Take the gap of Al2SiO5 to be 9.4 eV.

The gap of Cu2OSeO3 is 2.5 eV.